The band gap is 0 eV for LaIrSi, 2.5 eV for AgLa3GeS7, 0 eV for LaRhSb, 2.7 eV for calcium lanthanum sulphide (CaLa2S4), 0 eV for La4Bi3, 3.21 eV for lanthanum orthochromite, 3.9 eV for La4Ti3O12, 2.8 eV for LaZrO2N, 4.6 eV for La3SnGa5O14 and 0 eV for La3In.